Bandgap
- CuIn₃Se₅: 1.21 eV
- BiCuSO: 1.07 eV
- CuCr₂S₄: 0 eV
- CuSe₃Br: 2.0 eV
- Cu₃PSe₄: 1.35 eV
- Cu₂Se: 1.2 eV